Experimental results

| compound | value [GPa], measured |
|---|---|
| LaH2 (Fm-3m, 295 K): Pressure at which fcc LaH2, compressed at room temperature, starts to disproportionate into hydrogen-poor LaH and hydrogen-rich LaH2+δ | 11 |
| Sc (P63/mmc, 297 K): Pressure at which hcp Sc (Sc-I) transforms to Sc-II on compression at 297 K | 23 |
| CaCuO2 (P4/mmm, 295 K): Bulk modulus B0 from a Birch-Murnaghan fit to the volume decrease under pressure from 6 to 30 GPa, at room temperature, above a reported isostructural transition at 3-6 GPa; the infinite-layer structure is kept to 30 GPa | 186 |
| Zr (P6/mmm, 300 K): Isothermal bulk modulus of hcp (alpha) Zr at 300 K and zero pressure, against 86(3) GPa for the P6/mmm (omega) phase in the same study (K0' fixed at 4) | 92 |
| CaSi2 (R-3m, 295 K): Pressure at which rhombohedral (R-3m) CaSi2 is found in the trigonal P-3m1 structure on compression at room temperature | 7.6 |
| TaN (P-62m): Zero-pressure bulk modulus K0 = -V dP/dV of hexagonal epsilon-TaN, from a third-order Birch-Murnaghan fit (K0' = 4.7) to the shrinking of the cell volume under pressure; uncertainty 6 GPa | 288 |
| WN (P-6m2, powder): Resistance of the cell volume to pressure, as the experimental bulk modulus K0 = -V dP/dV of WC-type WN (positive: the volume shrinks as pressure rises; uncertainty 5 GPa) | 383 |
| VSe2 (P-3m1, powder, 295 K): Approximate pressure at which 1T-VSe2 begins a first-order structural transition on compression at room temperature, to a phase indexed in this work as 3R (R-3m) | 11 |
| HfS2 (P-3m1, 1T trigonal layered): first-order transition from 1T phase | 11 |
| HgCl (I4/mmm): Hydrostatic (not biaxial) compressive pressure above which the Raman spectrum of a calomel (Hg2Cl2) crystal changes strongly, taken as a further structural phase transition; it sets in from the orthorhombic phase that the tetragonal crystal has already adopted at lower pressure | 9 |
| PbWO4 (I41/a, scheelite to PbWO4-III (P21/n), 300 K): onset of scheelite to PbWO4-III on compression (partial, sluggish) | 6.2 |
| Ti3Al (P63/mmc, powder): Highest pressure reached in compression of hexagonal D019 Ti3Al with no transition to any other crystal structure seen (a lower bound on any transition pressure, not a transition; an earlier reported D019 to D024 transition was not confirmed) | 25 |
| PbClF (P4/nmm): Approximate pressure at which tetragonal PbFCl undergoes a symmetry-lowering structural transition on compression, marked by the appearance of a new Raman mode near 181 cm-1 | 24 |
| ZnSe (F-43m, powder, zinc-blende, 300 K): semiconductor-metal transition, zinc-blende (B3) to rock salt (B1), from LO mode disappearance | 14.4 |
| Zr (P6/mmm, 295 K): Pressure at which hcp (alpha) and P6/mmm (omega) Zr have equal Gibbs energy at room temperature, extrapolated from the phase boundary measured at high temperature; hcp is the stable phase below it and omega above it | 3.4 |
| MgF2 (P42/mnm, 300 K): Pressure of the rutile-type to CaCl2-type transition of MgF2 at 300 K, from linear extrapolation to zero of the squared symmetry-breaking lattice strain measured by X-ray diffraction | 8.6 |
| BaO (Fm-3m): Pressure above which compressed BaO takes the tetragonal PH4I-type (P4/nmm) structure; it is reached from rocksalt (stable from 0 to 10.0 GPa) by way of a NiAs-type phase (10.0 to 15.0 GPa) | 15 |
| CaMoO4 (I41/a): Approximate pressure at which tetragonal scheelite CaMoO4 transforms to the monoclinic fergusonite structure on compression | 15 |
| Fe (Im-3m, 300 K): Adiabatic bulk modulus (Voigt average of measured single-crystal constants) of iron after the change from bcc to hcp (epsilon), under 33 GPa of pressure at 300 K; the value for the hcp phase itself, not a difference | 343 |
| Gd2O3 (C2/m): Zero-pressure bulk modulus of Gd2O3 after its change to the hexagonal A-type (P-3m1) high-pressure phase, with B0' fixed at 4; the monoclinic B-type (C2/m) phase has 147 GPa in the same study | 174 |
| Dy (P63/mmc, 295 K): Pressure at which Dy, hcp at ambient pressure, completes its change from the intermediate dhcp form to the distorted-fcc structure (indexed here as hR24, R-3m, which is not the Sm-type), on compression at room temperature | 43 |
| FePSe3 (R-3, powder, low-pressure to high-pressure layered honeycomb phase): quasi-isostructural transition with high-spin to low-spin crossover | 8 |
| GaN (P63mc, 2100 K): Pressure at which wurtzite GaN transforms to the rocksalt structure when heated to about 2100 K, against about 47 GPa at 300 K: heating lowers the transition pressure | 37 |
| MgGeO3 (C2/c, powder): Approximate pressure above which the ilmenite structure replaces C2/c clinopyroxene as the stable phase of MgGeO3 at high temperature (about 1000 K and above); not a room-temperature transition pressure | 4 |